For Ag₃Sn, the band gap is zero.

The band gap of Cu0.75Ag0.2InTe2 (0.93 eV) is narrower than that of Cs₂Ag₂SnS₄ (2.72 eV).

The conduction band of Ag₂BaSnSe₄ lies 1.42 eV above its valence band.